formula, source, standard entropy [J/(mol K)]
"RuSe2 (Pa-3, powder, 298.15 K)", experimental, 80.61
"Bi2S3 (Pnma, 298.15 K)", experimental, 200.4
"FeHO2 (Cmcm, powder, 298.15 K)", experimental, 65.08
"Na2NpO4 (Pbam, 298.15 K)", experimental, 178.2
"TlCuSe2 (I-42d, 298 K)", experimental, 176.1
"Na2SiO3 (Cmc21, 298 K)", experimental, 113.8
"NiO (R-3m, 298.15 K)", experimental, 38
"Fe3Se4 (C2/m, 298.15 K)", experimental, 279.8
"TiO2 (P42/mnm, 298.15 K)", experimental, 50.22
"Hg2I2 (I4/mmm, 298 K)", experimental, 241.5
"Sb2Te2S (R-3m, 298 K)", experimental, 200.2
"Al (Fm-3m, 298.15 K)", experimental, 28.3